The bandgap of Al2NpPd5 is 0 eV, as it is metallic.

For neptunium (Np), the bandgap is zero.